K₁₀Zn₄Ge₄S₁₇
Band gap: 3.34 eV

CuY₃GeS₇
Band gap: 2.12 eV

ZnGeP₂
Band gap: 2.2 eV

Zn0.9Ge0.9Ga0.2N2
Band gap: 3.05 eV

Ga₄Pb₄GeS₁₂
Band gap: 2.35 eV

Ta₅Ge₃
Band gap: 0 eV

Cs₂ZnGe₃Te₈
Band gap: 1.07 eV

URh₂Ge₂
Band gap: 0 eV

Tl₂GeS₃
Band gap: 2.3 eV

SrGe₃
Band gap: 0 eV